Band gap
- BaZr0.92Fe0.08O3: 3.2 eV
- Ti0.95Zr0.05O2: 2.81 eV